Values from experiment

- CdTe (F-43m, film): unit cell (experimental) a = 6.489 Å
- Nd3CoGe2 (Pnma, polycrystal, 300 K): unit cell (experimental) a = 11.856 Å, b = 4.27 Å, c = 11.36 Å
- Hf3Cd3AgF20 (P63/m): unit cell (experimental) a = 10.48 Å, c = 8.326 Å, 14.67 Å³ per atom
- HoCo3B2 (P6/mmm): unit cell (experimental) a = 5.018 Å, c = 3.023 Å, 10.99 Å³ per atom
- CdC6O4N2H2 (P21/c, 298 K): unit cell (experimental) 11.25 Å³ per atom
- Co5H22C12O14 (P-1, 293 K): unit cell (experimental) 9.26 Å³ per atom
- CuC3N7H8 (P-1, 293 K): unit cell (experimental) 9.99 Å³ per atom
- C3H2 (P-1, 123 K): unit cell (experimental) 9.95 Å³ per atom
- YbNi5 (P6/mmm): unit cell (experimental) a = 4.847 Å, c = 3.962 Å, 13.44 Å³ per atom
- Tm2NiAs2 (P63mc): unit cell (experimental) a = 4.084 Å
- CeRuPO (P4/nmm, powder, tetragonal ZrCuSiAs type): unit cell (experimental) c = 8.256 Å
- V3Cd5P6O25 (C2/c): unit cell (experimental) 11.98 Å³ per atom
- BaV2Ni2O8 (R-3): unit cell (experimental) a = 5.029 Å, c = 22.345 Å, 12.55 Å³ per atom
- C10H7 (P-1, 123 K): unit cell (experimental) 9.63 Å³ per atom
- NiPtF6 (R-3): unit cell (experimental) a = 4.93 Å, c = 13.68 Å, 12.00 Å³ per atom
- CdAs2HF13 (P21/c, 200 K): unit cell (experimental) 13.16 Å³ per atom